Band gap
- UNi2Si2: 0 eV
- UCoSn: 0 eV
- U2PtC2: 0 eV
- URuSn: 0 eV
- U3Sb4Rh3: 0 eV
- UO2: 2.1 eV
- AlNiU: 0 eV
- UPb3: 0 eV
- UIn3: 0 eV
- UPt2: 0 eV